The band gap of GdNbO4 is approximately 4.93 eV.

The accepted value for the band gap of Gd2InSbO7 is 2.9 eV.

GdRh2Si2 is a metal, with no band gap.

Gd2O3 is an insulator with a band gap of approximately 5.3 eV.

The band gap of Gd3Ga5O12 is approximately 5.7 eV.

The band gap in Gd1.05Sc0.95Se3 amounts to 1.2 eV.

The band gap of Gd2CCl2 is 0.39 eV.

The band gap of Gd2SeO2 is 3.6 eV.

The band gap of CsCdGdSe3 is 2.6 eV.

Another example is Gd2SnSe5, with a band gap of 1.7 eV.